Measured properties

formula, source, value [kB/atom]
"Ce (Fm-3m, 999 K): Total entropy change of the fcc gamma-Ce to bcc delta-Ce transition at 999 K and ambient pressure, S(bcc) minus S(fcc); the latent heat is this times the transition temperature", lab-measured, 0.35
"Ce (Fm-3m): Increase in vibrational entropy on going from fcc gamma-Ce to bcc delta-Ce near the transition temperature, S_vib(bcc) minus S_vib(fcc), from measured phonon densities of states", lab-measured, 0.71